compound & method & highest zone-centre phonon [cm⁻¹] \\
\hline
ZnTe (F-43m, zinc blende, 300 K) & experiment & 177 \\
Li3VO4 (Pmn21, powder) & experiment & 884 \\
FeTiO3 (R-3, ilmenite, 300 K) & experiment & 681.7 \\
AgBr (Fm-3m, 25 K) & experiment & 85 \\
In2Se3 (R3m, 3-layer polytype, powder) & experiment & 247.5 \\
Co4Nb2O9 (P-3c1, polycrystal, 295 K) & experiment & 781 \\
SrC2 (I4/mmm, powder) & experiment & 1850 \\
Ba2ZnUO6 (Fm-3m, powder) & experiment & 762 \\
N2O5 (P63/mmc, film, 168 K) & experiment & 2375 \\
LiN3 (C2/m) & experiment & 2092 \\
LiFePHO5 (P-1, powder) & experiment & 3270 \\
In2Si2O7 (C2/m) & experiment & 1175 \\